Reported measurements

| compound | unit cell, experimental |
|---|---|
| Tl2CdSnTe4 (I-42m, 175 K) | a = 8.425 Å, c = 7.217 Å, 32.02 Å³ per atom |
| ScFe2Si2 (Pbcm) | a = 7.5 Å, b = 7.138 Å, c = 5.022 Å, 13.44 Å³ per atom |
| Sr0.9955Pr0.003ZrO3 (Pnma) | a = 5.801 Å, b = 8.214 Å, c = 5.8 Å |
| C6H5N (I-42m, 120 K) | a = 7.2 Å, c = 17.451 Å, 9.42 Å³ per atom |
| CsBa2N15 (Pnma) | a = 12.928 Å, b = 10.966 Å, c = 8.858 Å, 17.44 Å³ per atom |
| Ce3SiPd5 (Imma) | a = 7.377 Å, b = 13.027 Å, c = 7.58 Å, 20.23 Å³ per atom |
| Ce0.8Sm0.2O2 (Fm-3m, powder, cubic fluorite, 300 K) | a = 5.432 Å |
| AlSb (F-43m) | a = 6.135 Å, 28.86 Å³ per atom |
| Mg2SiO4 (Pnma, powder) | a = 10.198 Å, b = 5.983 Å, c = 4.753 Å |
| RbC4O2N2H3S (C2/m, 300 K) | 12.85 Å³ per atom |
| LaPtIn (P-62m, powder, hexagonal ZrNiAl-type, 300 K) | a = 7.699 Å, c = 4.133 Å |
| Nd2H11C4P2O14 (P-1, 120 K) | 10.34 Å³ per atom |
| Cu2GeSe3 (Cc, 293 K) | a = 6.77 Å, b = 11.862 Å, c = 6.771 Å |
| SrC2 (C2/c, powder) | a = 7.045 Å, b = 4.468 Å, c = 7.684 Å |
| AgH5C5N2O2 (P21/c, 294 K) | 10.01 Å³ per atom |
| Ce2Pd2Pb (P4/mbm) | a = 7.911 Å, c = 3.867 Å |
| TbNi2P2 (I4/mmm) | a = 3.869 Å, c = 9.361 Å, 14.01 Å³ per atom |
| Na3AlAs2 (Ibam) | a = 6.895 Å, b = 13.604 Å |
| Ta2Fe3Ga (P63/mmc) | c = 7.956 Å |
| K0.05Na0.95NbO3 (R3c, 100 K) | a = 5.52 Å |
| Li3BS3 (Pnma, 293 K) | a = 8.15 Å, b = 10.07 Å, c = 6.159 Å, 18.05 Å³ per atom |
| ScMn2 (P63/mmc, powder) | a = 5.032 Å, c = 8.253 Å |
| Mg2V2O7 (P-1) | 12.13 Å³ per atom |
| BaSb2 (P21/m) | 35.13 Å³ per atom |